For ZrNi₂Al, the band gap is zero.

Zirconium dialuminide has no band gap: it is a metal.

Silver aluminum disulfide is characterized by a band gap of 3.13 eV.

CaMg₂AlN₃ has a band gap of 3.54 eV.

SrAlSiH has a band gap of 0.63 eV.

Silver aluminum selenide is a semiconductor whose band gap is 2.55 eV.

The band gap of barium aluminum oxide is 5.8 eV.

Trititanium aluminide has no band gap: it is a metal.

Mo₂Ti₂AlC₃ is a metal ($E_g$ = 0 eV).

Copper aluminum disulfide (CuAlS₂) is a wide-gap material with a band gap of 3.5 eV.